What is the bandgap of SnS1.88Se0.12? It is 2.01 eV.

Sr2F2Bi0.667S2 is a semiconductor with a bandgap of 1.85 eV.